It takes approximately 1.0 eV to lift an electron across the band gap of CdP₄.

It takes about 0.52 eV to lift an electron across the band gap of Eu(CdSb)₂.

The band gap in Cd₃P₂ amounts to approximately 0.55 eV.

For Cd₄GeS₆, the band gap is 2.52 eV.

CdTe and ZnCd₄Te₅ have band gaps of 1.48 and 1.64 eV, respectively.